Experiment gives AlHO2 (Cmc21, at 298.15 K, from heat capacity measurements) a standard entropy of 37 J/(mol K).